Energy gap
- scandium orthoniobate: 4.8 eV
- Nb₈Cu₂O₂₁: 1.65 eV
- Nb₃Tl: 0 eV
- Nb₃S₄: 0 eV